Table 2. Band gap of some solids
Material	E_g (eV)
barium dititanate	3.4
Er2Ti2S2O5	1.94
Dy4Ti(SeO)4	0.31
titanium digermanide	0